compound, source, value [GPa]
"MoTe2 (P63/mmc, 295 K): Approximate pressure at which the indirect band gap of 2H-MoTe2 closes at room temperature, having fallen steadily from 0.86 eV at 0.1 GPa (quasi-hydrostatic compression in NaCl)", experimental, 24